Band gap
- Ba₂ScTaO₆: 4.66 eV
- CsBa₂GeS₄Cl: 3.33 eV
- Ba₃Si₆O₁₂N₂: 5.25 eV
- Ba3Sc0.5In1.5O5Cu2S2: 2.09 eV
- BaPd(SeO₃)₂: 2.15 eV
- Ba₂N: 0 eV
- Ba₂GdSbO₆: 4.46 eV
- Ba₃Ta₂Se₉: 1.6 eV
- Ba1.8H2.6I: 3.1 eV
- BaSi₂: 1.3 eV